PdTh₂ has no band gap: it is a metal.

ThNi₅ has no band gap: it is a metal.

The band gap of Pt₃Th₇ is 0 eV, as it is metallic.

Consider ThSO, which has a band gap of about 2.22 eV.

For Th₂C₃, the band gap is zero.

How wide is the band gap in Th₃N₄? It's approximately 1.7 eV.

What is the band gap of CuTh₂? It has none, as it is a metal.

ThO₂'s band gap is 5.75 eV.

ThNCl has a wider band gap (3.79 eV) than Ba₂ThS₆ (2.46 eV).